Zr₂SeC is a metallic conductor, and has no band gap. Mo₃Al₂C is a metal, with no band gap. C₆Li is a metal (Eg = 0 eV). YNiBC is a metallic conductor, and has no band gap.